| Crystal | Eg (eV) |
|---|---|
| GeS0.63Se0.37 | 1.42 |
| Mg2Ge0.6Si0.4 | 0.75 |
| Ge2Y | 0 |
| La4Ge3S6O6 | 3.67 |